NpOs2
Energy gap: 0 eV

OsSi2
Energy gap: 1.4 eV

OsAs2
Energy gap: 0.9 eV

OsZr
Energy gap: 0 eV

La2IOs2
Energy gap: 0 eV

Os
Energy gap: 0 eV

Sc6OsTe2
Energy gap: 0 eV

OsNb
Energy gap: 0 eV

IrOsY
Energy gap: 0 eV

BaPtP
Energy gap: 0 eV